Laboratory data

[experimental] Zr2Co (I4/mcm, polycrystal): Bulk superconducting transition temperature of Zr2Co with 63.5% of the Co replaced by Ni (5.9 K without Ni): value = 2.5 K
[experimental] Al(FeB)2 (Cmmm): Antiferromagnetic Neel temperature, above the ferromagnetic transitions, with Mn on 46% of the Fe sites: value = 350 K
[experimental] CrGeTe3 (R-3, film, 1 layer): Ferromagnetic Curie temperature of a one-layer sheet at zero field (approximate, perpendicular easy axis), against about 65 K in the bulk: value = 10 K
[experimental] CrGe (P213): Lowest temperature of susceptibility, resistivity and heat-capacity measurements in which CrGe stayed a paramagnetic metal, with no ferromagnetic component or antiferromagnetic transition (an upper bound on any ordering temperature, not a transition): value = 1.8 K
[experimental] RbCdF3 (Pm-3m): Structural transition temperature of RbCdF3 with 50% of the Rb replaced by K: the third highest of five successive transitions: value = 250 K
[experimental] NiBi3 (Pnma, film, 6 nm): Superconducting ordering temperature (midpoint of the resistive drop) of a polycrystalline NiBi3 film about 6 nm thick on sapphire, lower than the roughly 4 K of bulk NiBi3: value = 3.25 K
[experimental] LiTaGeO5 (C2/c, powder): Structural ordering temperature (ordered P21/c below, disordered C2/c above) with all Ge replaced by Si (x = 1, LiTaSiO5); it is higher than the 231 K of Si-free LiTaGeO5: value = 439 K
[experimental] Fe (Fm-3m, nanostructure): Temperature below which spin-density-wave (modulated antiferromagnetic) order is seen in fcc Fe with 3 at.% of the Fe replaced by Co (Fe97Co3 precipitates in Cu), from the appearance of magnetic satellite peaks in neutron diffraction: value = 30 K
[experimental] Tb (P63/mmc, film, 10 nm, (0001) face): Approximate Néel temperature (paramagnetic to helical antiferromagnetic order, from the ac-susceptibility peak on cooling) of an annealed 10 nm Tb(0001) film on W(110): value = 232 K
[experimental] VO2 (P42/mnm): Temperature of the transition from the insulating monoclinic M2 phase to the metallic rutile phase on heating, with 0.4% of V replaced by Ga (nominal); higher than the roughly 340 K of undoped VO2: value = 355 K
[experimental] NaFeAs (P4/nmm): Antiferromagnetic ordering (Neel) temperature with 1% of the Fe in NaFeAs replaced by Co (down from the 41 K quoted for undoped NaFeAs): value = 33 K
[experimental] La2CoMnO6 (P21/c, film, 8 nm): Ferromagnetic Curie temperature of an 8 nm thick Co-deficient (La2Co0.8Mn1.2O6) film on SrTiO3(001), the same as that of a 66 nm film: value = 223 K
[experimental] Ca(FeAs)2 (I4/mmm): Antiferromagnetic (spin-density-wave) ordering temperature of CaFe2As2 with nominally 7.5% (about 5% by EDX) of the Fe replaced by Co, down from 166 K undoped; the structural transition lies separately at 109 K: value = 89 K
[experimental] BaTiO3 (Pm-3m): Approximate ferroelectric ordering temperature (cubic Pm-3m paraelectric to tetragonal P4mm) of BaTiO3 with 5% of the Ti replaced by Sn: value = 353 K
[experimental] MnZn3 (Pm-3m): Temperature of the magnetic susceptibility maximum and the accompanying cubic-to-tetragonal transition in Cu3Au-type MnZn3 with 27 at.% Mn. The authors give layered antiferromagnetic order below it only as one possible explanation; later neutron diffraction found that order: value = 150 K
[experimental] VPbO3 (P4mm, powder): Nearest-neighbour in-plane V-V exchange J1/kB of PbVO3 (positive is antiferromagnetic), from fitting the measured susceptibility with the frustrated J1-J2 spin-1/2 square lattice (J2/J1 = 0.38, g fixed at 2): value = 203 K
[experimental] EuO (Fm-3m, film, 4 nm): Ferromagnetic Curie temperature of a 4 nm EuO film between Cu and Y layers (bulk EuO: 69 K): value = 64 K
[experimental] La2CoMnO6 (P21/c, film, 4 nm): Ferromagnetic Curie temperature of a 4 nm thick Co-deficient (about La2Co0.8Mn1.2O6) film on LaAlO3(001), the same as that of a 15 nm film on that substrate: value = 232 K
[experimental] Cu2GeSe3 (Imm2): Temperature of the polymorphic transition of Cu2GeSe3 between two zincblende-derived forms with different Cu/Ge arrangements, tetragonal I-42d and cation-ordered orthorhombic Imm2. The source, quoting earlier work, puts the tetragonal form below this temperature and Imm2 above it; other reports take Imm2 as the low-temperature form: value = 893 K
[experimental] C20H20F6O4PS12 (P-1): Approximate superconducting transition temperature of β″-(DODHT)2PF6 under hydrostatic pressure above 1.32 GPa (a charge-ordered insulator at ambient pressure): value = 3 K
[experimental] Fe (Im-3m): Ferromagnetic Curie temperature of disordered bcc (A2) iron with 15 at.% Al; it falls as Al is added: value = 991 K
[experimental] Zr2Co (I4/mcm, polycrystal): Bulk superconducting transition temperature of unsubstituted Zr2Co, the x = 0 reference of the Zr2Co1-xNix series: value = 5.9 K
[experimental] KZnF3 (Pm-3m): Approximate temperature above which the X-band EPR spectrum of dilute Cu2+ on the Zn site of KZnF3 turns from tetragonal (static Jahn-Teller effect, elongated CuF6 octahedra) to isotropic (motionally averaged): value = 30 K
[experimental] GeTe (R3m): Temperature of the structural (polar rhombohedral to cubic) phase transition of iodine-doped GeTe1-xIx, one value reported for the doped samples of a series with nominal x = 0.01 to 0.2; iodine lowers it by 40 K from 690 K in undoped GeTe: value = 650 K
[experimental] Sr(CoAs)2 (I4/mmm): Néel temperature of the helical antiferromagnetic order induced by replacing 6% of Co with Ni (undoped SrCo2As2 does not order): value = 20.8 K
[experimental] TiSe2 (P-3m1): Ordering temperature of the commensurate 2x2x2 charge-density wave in unsubstituted TiSe2 (x = 0 reference of a TiSe2-xSx series), +/- 6 K: value = 203 K
[experimental] TiN (Fm-3m, film): Ferromagnetic Curie temperature of Ti1-xCrxN at x = 0.47 (47% of Ti replaced by Cr), the maximum over x; the films are ferromagnetic for 0.17 <= x <= 0.51: value = 120 K
[experimental] NiMoO4 (P2/c): Néel temperature of wolframite-type (P2/c, high-pressure) NiMoO4, below which the Ni spins order antiferromagnetically: value = 60 K
[experimental] Ta6Fe7 (R-3m): Néel temperature (antiferromagnetic order, approximate) of near-equiatomic mu-phase TaFe with no Nb (x = 0); it falls to roughly 280 K in mu-phase NbFe, where all Ta is replaced by Nb (x = 1): value = 320 K
[experimental] VO2 (P42/mnm, powder): Temperature of the structural transition between rutile VO2, stable above it, and the V-V dimerised monoclinic phase, mean of heating (359.3 K) and cooling (328.22 K), with 4% of the V replaced by Zr (mean 336.07 K undoped): value = 343.76 K
[experimental] Gd2Ti2O7 (Fd-3m): Curie-Weiss temperature (negative means antiferromagnetic) after heavy dilution, with 98% of the Gd replaced by Y, (Gd0.02Y0.98)2Ti2O7; an approximate value, much smaller in size than the -9.6 K measured for undiluted Gd2Ti2O7 in the same work: value = -0.9 K
[experimental] PtSe2 (P-3m1, nanostructure, 5 layers): Néel temperature (antiferromagnetic order, inferred from resistance against temperature) of semiconducting five-layer PtSe2 with about 5.5% of its Pt replaced by Fe, at the lowest gate-set hole density measured: value = 105 K